Values from experiment

According to lab measurements, H2 (P63/mmc, at 514 nm, 4.4 K) has a refractive index of 1.1.

In the laboratory, CdGeAs2 (I-42d, at 11000 nm, in the basal plane) shows a refractive index of 3.5.

In the laboratory, CdSe (P63mc, at 800 nm, in the basal plane, 295 K) shows a refractive index of 2.6.

In the laboratory, CdGeAs2 (I-42d, at 4000 nm, along c) shows a refractive index of 3.6.

According to lab measurements, Al0.66Ga0.34N (P63mc, film, at 1064 nm, along c) has a refractive index of 2.2.

In the laboratory, ZnGeAs2 (I-42d) shows a refractive index of 3.5.

According to lab measurements, KIO3 (P1, at 589.3 nm, middle principal value) has a refractive index of 1.8.

According to lab measurements, Li1.82Be1.18Si0.94Mg0.014Na0.009Ca0.006Al0.006O4 (Pc, at 589 nm, middle principal value) has a refractive index of 1.6.